Table 9. Forbidden gap of some solids
Material	E_g (eV)
V₅O₉	0.2
Te₂V₂O₉	2.0